Table 8. Band gap of some solids
Material	Eg (eV)
Sb₄Br₂O₅	3.4
Rb1.54Cu0.77Ti7.23O16	2.35